- CsHoSiS4 (P212121, powder): unit cell (experimental) a = 6.33 Å, b = 6.66 Å, c = 17.62 Å
- NbFeGe (Ima2, powder): unit cell (experimental) b = 11.19 Å
- MgAlB4 (P6/mmm, powder): unit cell (experimental) a = 3.05 Å, c = 6.71 Å
- RbPtF6 (R-3, 100 K): unit cell (experimental) a = 7.56 Å
- Ca2SiO4 (Pnma): unit cell (experimental) a = 11.22 Å, b = 6.78 Å, c = 5.08 Å, 13.8 Å³ per atom
- V2Ni3O8 (Cmce): unit cell (experimental) a = 5.93 Å, b = 11.38 Å, c = 8.24 Å, 10.7 Å³ per atom
- NdTe (Fm-3m): unit cell (experimental) a = 6.26 Å, 30.7 Å³ per atom
- Dy2Si3Rh (P63/mmc): unit cell (experimental) a = 8.1 Å, c = 7.82 Å
- CuCrO4 (Cmcm, powder, CrVO4 structure type, orthorhombic, Cmcm setting, 300 K): unit cell (experimental) a = 5.44 Å, b = 8.97 Å, c = 5.89 Å
- Sn2BF7 (P21/c): unit cell (experimental) 16.8 Å³ per atom
- Cr2Hg2H2O9 (C2/c): unit cell (experimental) 13.0 Å³ per atom
- Dy2Mo2Se2O13H2F2 (Pmn21, orthorhombic polar Pmn21, 293 K): unit cell (experimental) a = 7.03 Å, b = 9.02 Å, c = 8.95 Å
- ScPdSi (Pnma, orthorhombic TiNiSi type, 300 K): unit cell (experimental) a = 6.56 Å, b = 4.07 Å, c = 7.42 Å
- Ba2AgSi3 (Fddd): unit cell (experimental) a = 8.61 Å, b = 14.93 Å, c = 19.64 Å
- SiO2 (C2/m, 340 K): unit cell (experimental) 19.5 Å³ per atom
- SnGeTe2 (R3m): unit cell (experimental) c = 10.78 Å
- Sr2ErRuO6 (P21/c): unit cell (experimental) 13.5 Å³ per atom
- Mn2O3 (Ia-3): unit cell (experimental) a = 9.42 Å, 10.4 Å³ per atom
- Sr2Fe0.97Te0.87O6 (C2/m, 298 K): unit cell (experimental) b = 5.6 Å
- Na1.78Mg1.89Al0.13Si2.02O7 (P-31m): unit cell (experimental) a = 4.98 Å, c = 6.44 Å
- Dy3Co6Sn5 (Immm, polycrystal): unit cell (experimental) c = 12.35 Å
- CoRhMnGa (Fm-3m): unit cell (experimental) a = 5.98 Å
- ErCoO3 (Pnma): unit cell (experimental) a = 5.42 Å, b = 7.35 Å, c = 5.12 Å, 10.2 Å³ per atom
- Na2C2 (I41/acd, powder, 298 K): unit cell (experimental) a = 6.78 Å, c = 12.74 Å
- NaAg2 (Fd-3m): unit cell (experimental) a = 7.92 Å
- Sr3Ti2O5F4 (I4/mmm, powder): unit cell (experimental) a = 3.91 Å, c = 23.37 Å
- ThNi2 (P6/mmm): unit cell (experimental) a = 3.97 Å, c = 3.85 Å, 17.5 Å³ per atom
- InOF (Fddd): unit cell (experimental) a = 7.04 Å, b = 8.36 Å, c = 10.19 Å, 12.5 Å³ per atom
- Ti0.943V0.057O2 (C2/m, nanostructure): unit cell (experimental) a = 12.31 Å, b = 3.74 Å
- Cs3KFe4Bi2P6ClO24 (Cc, 293 K): unit cell (experimental) 15.9 Å³ per atom
- Mg3P2 (Pn-3m): unit cell (experimental) a = 5.92 Å, 20.7 Å³ per atom
- Nd2MgTiO6 (P21/c, powder, 295 K): unit cell (experimental) b = 5.59 Å